Tl2SnHgSe4 possesses a band gap of around 1.26 eV. The band gap in CuGaSe2 amounts to around 1.68 eV.